The band gap of chromium niobate (CrNbO4) is 2.39 eV.

Pr4Se3O4 is a semiconductor whose band gap is around 1.87 eV.

Li0.031Ni0.969O's band gap is 3.84 eV.

The valence and conduction bands of CsTe2O6 are separated by 1.36 eV.

Take the band gap of strontium indium oxide to be about 3.6 eV.

For Sr4Sc2O6Ni2P2, the band gap is zero.

PdCrO2 is a metal, with no band gap.

Cesium molybdenyl iodate (CsMoO3(IO3)) is a wide-gap material whose band gap is around 3.1 eV.

The band gap of Bi3Re3O11 is 0 eV, as it is metallic.

Another example is K2HC3N3O3, with a band gap of approximately 4.94 eV.